For K2Sn2S8, the energy gap is approximately 2.16 eV. The energy gap in K2SrTa2O7 amounts to 3.8 eV. Hg3K is a metal (E_g = 0 eV). K0.8Ti1.73Li0.27O4 possesses an energy gap of 3.79 eV. KI has an energy gap of approximately 6.2 eV. KMnCuTe2 possesses an energy gap of about 0.95 eV.